Band gap
- La4Sb3: 0 eV
- lanthanum orthophosphate (LaPO4): 8.7 eV
- LaYbS3: 1.6 eV
- lanthanum tristannide (LaSn3): 0 eV